For InAs0.4Sb0.6, the band gap is around 0.1 eV.

Consider MgTi(NiSb)2, which has a band gap of 0.22 eV.